Table 9. Bandgap of some solids
Material	E_g (eV)
BiCuOS0.5Se0.5	0.89
C₁₈H₄₂Bi₂I₉N₃	2.02
GdBi₂ClO₄	2.34
HgBr₂	3.6